Barium monoaluminate exhibits a gap of 5.8 eV.

Going from potassium bismuthate (KBiO3) to SiH0.8O0.1Cl0.1, the gap rises from 2.04 eV to 2.53 eV.

It takes about 4.35 eV to lift an electron across the gap of Si3(BiO3)4.

Consider stannic oxide (SnO2), which has a gap of 3.6 eV.

What is the gap of magnesium dititanate (MgTi2O5)? It is around 3.6 eV.

The gap of Be0.6Zn0.4O is about 5.01 eV.

The valence and conduction bands of PrFeO3 are separated by approximately 1.99 eV.

Take the gap of indium gallium zinc oxide to be 3.5 eV.

BiOIO3 possesses a gap of 3.2 eV.